For Hg3Te2Cl2, $E_g$ = 2.63 eV.

$E_g$(NaBa4Ge3S10Cl) = 3.49 eV.

Another example is NbS2Cl2, with a band gap of 1.89 eV.

Another example is Cs3Bi2Cl9, with a band gap of around 3.28 eV.

CuSe2Cl ($E_g$ = 1.45 eV) is a semiconductor.

It takes 3.14 eV to lift an electron across the band gap of Rb2SnBr3Cl3.